Bi2ZnOB2O6 is characterized by a band gap of approximately 3.03 eV. EuC4O4 has a band gap of 2.64 eV. Lead(II,IV) oxide has a 2.14 eV band gap. Strontium niobium oxynitride (SrNbO2N) has a 1.8 eV band gap. NpOs2 has a band gap of 0 eV. It is a metal. What is the band gap of NpBe13? It has none, as it is a metal. NpIr2 is a metal (Eg = 0 eV). NiOOH is a semiconductor. Its band gap is 1.75 eV. YbNi2Ge2 is metallic, so its band gap is 0 eV. Nickel monosilicide is metallic, so its band gap is 0 eV.